Cu6Ge6O18 has a wider bandgap (3.47 eV) than Tl2GeTe5 (0.17 eV). Triniobium germanide is metallic, so its bandgap is 0 eV. CuGe2P3 possesses a bandgap of around 0.9 eV.